{"formula": "Pd (Fm-3m, 293 K): Young's modulus along <100> at 20 C of a single crystal of Pd alloyed with 50% Au (weight or atomic basis not stated in the abstract). This is the alloy's modulus itself, not a change from pure Pd", "source": "measured", "value [10^5 kgf/cm2]": 5.76}